BaHf0.45Zr0.55S3 is a semiconductor with a band gap of about 1.88 eV. BaHf0.057Zr0.943S3 is a semiconductor with a band gap of 1.87 eV.